ErMo6S8 is a metal, with no band gap.

What is the band gap of Er2S3? It is 2.58 eV.

For CeErS3, E_g = 1.3 eV.

E_g(MgEr2S4) = 2.38 eV.

It takes approximately 3.64 eV to lift an electron across the band gap of Lu0.5Dy0.5VO4.

With a band gap of 0.17 eV, Dy2Mo2O7 is a narrow-gap material.